With a band gap of about 2.58 eV, Er2S3 is a semiconductor.

Another example is Re6S8Br2, with a band gap of 1.7 eV.

Going from Cs2Hg3S4 to Na6CdS4, the band gap rises from 2.81 eV to 2.92 eV.

The band gap of Sb2S3 (1.7 eV) is narrower than that of La4InSbS9 (2.07 eV).